Reported measurements

BaTiO3 (P63/mmc, hexagonal polymorph, hexagonal to orthorhombic, 0 K): hexagonal-orthorhombic critical pressure at Tc = 0 K | measured | value 3.4 GPa
SiC (F-43m, powder): Pressure at which zinc blende (B3) SiC changes to rocksalt (B1) on compression at room temperature with no heating; the change is kinetically hindered, so this lies well above the equilibrium pressure | measured | value 100 GPa
InP (F-43m, nanostructure): Young's modulus of InP in the wurtzite structure (instead of zinc blende) along the [0001] axis, from nanowire bending (uncertainty 30 GPa) | measured | value 130 GPa
FeSi (P213, powder): Onset pressure, on compression, of the change of FeSi from the P213 (B20) structure to the CsCl (B2) structure with laser heating to about 2300 K (uncertainty 2 GPa) | measured | value 29 GPa